Eg(HfGeTe4) = 0.6 eV. For Zn0.9Ge0.9Ga0.2N2, the bandgap is 3.05 eV. Sm(FeGe)2 has a bandgap of 0 eV. It is a metal. The valence and conduction bands of Ge8Sb2Te11 are separated by 0.58 eV. UMn2Ge2 is metallic, so its bandgap is 0 eV. Eg(Cs2HgGe3S8) = 3.27 eV.